Cu0.65Ga0.615Ge0.375S2 has a 2.36 eV energy gap. With an energy gap of 0.28 eV, Pb0.94Ge0.06Se is a narrow-gap material. $E_g$(RbSmGeSe₄) = 2.2 eV. How wide is the energy gap in Li₄MgGe₂S₇? It's 4.12 eV. The energy gap of Ge₅Ir₃Y₂ is 0 eV, as it is metallic. Cr₂GeC is a metallic conductor, and has no energy gap. CuY₃GeS₇ possesses an energy gap of 2.12 eV. The energy gap of CeCu₂Ge₂ is 0 eV, as it is metallic. What is the energy gap of Mg2Ge0.6Si0.4? It is 0.75 eV. Y₅Ge₃ has no energy gap: it is a metal.